Laboratory data

By experiment, one obtains for LaTaO4 (P21/c) a unit cell of 13.59 Å³ per atom.
By experiment, one obtains for Ca(GaO2)2 (Pnma, powder) a unit cell of a = 9.125 Å, b = 2.985 Å, c = 10.561 Å.